What is the forbidden gap of Cu3O4V? It is 1.17 eV.

YCuOSe has a 2.58 eV forbidden gap.

Sr2GaO3CuSe exhibits a forbidden gap of approximately 1.86 eV.

CuTe2 has a forbidden gap of 0 eV. It is a metal.